Laboratory data

- BaTiO3 (Pm-3m, powder): Approximate rise of the optical band gap when 80% of the Ti in BaTiO3 is replaced by Sn: gap of cubic BaTi0.2Sn0.8O3 minus that of pure BaTiO3 (tetragonal at room temperature), from direct-gap Tauc fits; the gap is not monotonic over the whole Sn range: value (experimental) 0.35 eV
- SiC (P63mc, 4-layer polytype): Energy of the excited level of a dilute Mo dopant above its own ground level in 4H-SiC (zero-phonon line of the internal transition, assigned to Mo5+ on the hexagonal Si site; not a distance from a band edge): value (experimental) 1.1521 eV
- AlN (P63mc, film, 300 K): Single bowing parameter b of the room-temperature absorption edge (E perpendicular to c) of wurtzite Al(1-x)In(x)N, in E = (1-x) 6.24 eV + x 0.675 eV - b x(1-x); positive b means the edge lies below the linear interpolation. Fitted to strain-corrected films with x = 0.14 to 0.24 together with earlier In-rich data; uncertainty 0.36 eV, and a composition-dependent b fits better: value (experimental) 5.36 eV
- Ni (Fm-3m): Migration energy of the Ni self-interstitial in fcc nickel, measured as the activation energy of recovery substages I_D and I_E after electron irradiation, ±0.02 eV: value (experimental) 0.155 eV
- K (Im-3m): Migration energy of one vacancy in bcc potassium (positive: barrier for a jump to a neighbouring site): value (experimental) 0.038 eV
- MgO (Fm-3m, film, 2.3 nm): Depth below the conduction band minimum (positive is into the gap) of an empty N-induced state in an 11-monolayer MgO film with N on 4% of the anions; it is absent in undoped MgO and varies by +/- 0.3 eV from place to place. The authors assign it to a complex such as a surface N-N dimer, not to isolated N on an O site: value (experimental) 0.3 eV
- Cs3Sb2Cl9 (P321, powder): Bowing parameter B of the indirect band gap of Cs3(Sb1-xBix)2Cl9 over x = 0 to 1, in Eg = x Eg(Bi) + (1-x) Eg(Sb) - B x(1-x); positive means the mixed crystals' gap lies below the line between the end members: value (experimental) 0.8 eV
- CsI (Pm-3m, 9 K): Band gap of CsI at 9 K under a hydrostatic pressure of 80 bar, the practically unstrained starting point of a pressure series in which the gap first rises slightly (to about 6.145 eV near 2 kbar) and then falls up to 6 kbar: value (experimental) 6.139 eV
- TiC (Fm-3m): Activation energy of carbon diffusion in carbon-deficient TiC(1-y), y = 0.03-0.5, at 1473-2023 K; it reflects migration among existing C vacancies and is not a formation energy: value (experimental) 3.115 eV
- SiC (P63mc, 6-layer polytype): Depth of the vanadium acceptor level (V3+/V4+) below the conduction band edge in 6H-SiC (Ec minus level, positive is deeper in the gap): value (experimental) 0.85 eV
- ZnSe (F-43m): Hydrostatic deformation potential a of the ZnSe band gap (gap change per unit relative volume change, tensile strain positive; negative means the gap narrows on dilation), from the shift of heavy- and light-hole exciton emission under uniaxial stress. The stress axis is not stated in the abstract: value (experimental) -5.1 eV
- CuInSe2 (I-42d, chalcopyrite): gap bowing b in -b x(1-x), x = Ga content: value (experimental) 0.167 eV